Experimental results

As measured, Ag (Fm-3m, surface, (100) face, fcc) is found to have a work function of 4.4 eV.
Ti (P63/mmc, (0001) face) was studied experimentally, and its work function equals 4.6 eV.
Pt (Fm-3m, film) was studied experimentally, and its work function equals 5.6 eV.
SrTiO3 (Pm-3m, (100) face) was studied experimentally, and its work function equals 4.2 eV.
As measured, Si (Fd-3m, surface, (001) face, diamond, 300 K) is found to have a work function of 4.8 eV.
C (P63/mmc, surface, (0001) face, graphite (HOPG)) was studied experimentally, and its work function equals 4.6 eV.
CsSnCl3 (Pm-3m, film) was studied experimentally, and its work function equals 5 eV.
As measured, Sb (R-3m, film) is found to have a work function of 4.6 eV.
W (Im-3m, (111) face) was studied experimentally, and its work function equals 4.5 eV.
TiC (Fm-3m, (001) face) was studied experimentally, and its work function equals 3.8 eV.
Ni (Fm-3m, surface, (100) face, fcc) was studied experimentally, and its work function equals 5.2 eV.
Fe (Im-3m, film, 295 K) was studied experimentally, and its work function equals 4.5 eV.
Pt (Fm-3m, (210) face) was studied experimentally, and its work function equals 5.2 eV.
Ga2O3 (C2/m, (100) face) was studied experimentally, and its work function equals 4.1 eV.
As measured, MoS2 (P63/mmc, few layer, 2 layers, bilayer on graphite) is found to have a work function of 4.6 eV.
As measured, Co (P63/mmc, surface, (0001) face, hcp, 300 K) is found to have a work function of 5.1 eV.